Some typical values of the band gap are 1.22 eV for Pb0.8Sn0.2S, 2.32 eV for PbI2, 0 eV for InPb, 1.08 eV for PbIn6Te10, 0.27 eV for PbSe, 3.33 eV for Pb2BO3Br, 1.87 eV for Ag2PbSiS4, 1.44 eV for CuPb13Sb7S24, 1.38 eV for Pb14As6S23 and 3.88 eV for CsPb2Cl0.93Br4.07.